Consider Na4MgGe2Se6, which has a band gap of around 2.53 eV.

Trisodium antimonide is a semiconductor whose band gap is 1.1 eV.

The valence and conduction bands of NaEr(MoO4)2 are separated by about 3.69 eV.

Sodium fluoride (NaF) has a 11.5 eV band gap.

Another example is Cs2NaVCl6, with a band gap of around 2.64 eV.

Hg4Na has no band gap: it is a metal.

Na2Ga2SnS6 is a semiconductor whose band gap is approximately 2.29 eV.

Consider NaSnAs, which has a band gap of about 0.65 eV.

NaSb and Na6Si3S8O have band gaps of 0.82 and 3.57 eV, respectively.